Values from experiment

formula & method & unit cell \\
\hline
C8H8FNO (Cc, 294 K) & experiment & 10.22 Å³ per atom \\